The band gap of Rh₂S₃ is around 0.8 eV. It takes approximately 2.53 eV to lift an electron across the band gap of LaFS0.81Se0.19. Tm₂S₃ (E_g = 2.43 eV) is a semiconductor. Bi2Te1.584S1.416 is a narrow-gap material with a band gap of 0.2 eV. How wide is the band gap in CsGdZnS₃? It's approximately 3.7 eV. LaMo₆S₈ has no band gap: it is a metal. Na₆ZnS₄ possesses a band gap of about 3.47 eV. CdIn₂S₄ is a semiconductor with a band gap of around 2.28 eV. Another example is KYGeS₄, with a band gap of approximately 3.15 eV. CdTm₂S₄ is a semiconductor. Its band gap is approximately 2.4 eV.